formula	elastic constant C66 (experimental) [GPa]
As (R-3m)	50
Al2Si(O2F)2 (Pnma)	108.6